Some typical values of the band gap are 1.36 eV for CsTe₂O₆, 2.6 eV for Mn₃TeO₆, 3.75 eV for Sr₂CaTeO₆, 0.55 eV for PbFe₂Te₄, 1.57 eV for Cd0.9Zn0.1Te, 0.16 eV for Pb0.93Sn0.07Te, 0.2 eV for Bi0.3Sb1.7Te3, 3.25 eV for TeO₃, 0.5 eV for Ge₂Sb₂Te₅ and 0.25 eV for SiBiTe₃.